ZrGeTe is a metal, with no energy gap. SrGa2Te4 has a wider energy gap (0.93 eV) than Tl2Hg3Te4 (0.9 eV). Cs2Cd3Te4 is a semiconductor whose energy gap is about 2.45 eV. The valence and conduction bands of Tl2SnTe5 are separated by around 0.25 eV. PdSbTe is a metal, with no energy gap.